Table 1. Bandgap of some solids
Material	E_g (eV)
Fe(IO3)3	2.1
FeB4	0
PbFe0.5Nb0.5O3	2.67
AlFe	0
Bi2FeCrO6	1.5
Fe2SiSe4	0.66
FeSe2	0.9
ZnFe2O4	1.9
FeAs	0
KBiFe2O5	1.6